Table 3. Band gap of some solids
Material	$E_g$ (eV)
TlSbSe2	0.82
Tl2TeBr6	2.06
dithallium tritelluride (Tl2Te3)	0.7
K8Na3Tl13	0
Tl0.9In0.9Sn0.1Se2	1.66
TlTaS3	0.78